| Material | Band-gap energy (eV) |
|---|---|
| LaMnPO | 1.0 |
| LaAgSb₂ | 0 |